It takes 1.65 eV to lift an electron across the band gap of Sr1.3Pb0.7GeSe4.

Mo4Ru2Se8 is a semiconductor with a band gap of around 1.3 eV.

Consider BaZn(SeO3)2, which has a band gap of 3.8 eV.

The accepted value for the band gap of Na2ZnGe2Se6 is around 2.36 eV.